| Crystal | Band gap (eV) |
|---|---|
| SrTi(PO4)2 | 3.6 |
| Ba3Fe2O5Cu2S2 | 1.03 |